Bi4O5I2's band gap is 2.18 eV. For Cs3Bi1.34Sb0.66Br9, Eg = 2.49 eV. Bi2S3 exhibits a band gap of around 1.3 eV. Take the band gap of Bi12O15Cl6 to be 2.54 eV. The valence and conduction bands of AgPbBiTe3 are separated by 0.28 eV. TmV2BiO8 is a semiconductor whose band gap is 2.61 eV.